Table 9. Band gap of some solids
Material	$E_g$ (eV)
Cs2TeBr4I2	1.73
PbTb2Te4	0.49
Ta4Pd3Te16	0
Hg3In2Te6	0.72
NdCuTeO	2.26
Ga2SeTe2	1.27
thulium monotelluride	0.3
ZnS0.5Te0.5	2.36
BaBiTe3	0.26
SnTe(PbSe)4	0.14